| Material | $E_g$ (eV) |
|---|---|
| SiP | 1.71 |
| Pd2Si | 0 |
| CdSiAs2 | 1.55 |
| Ce3Br(SiS4)2 | 2.82 |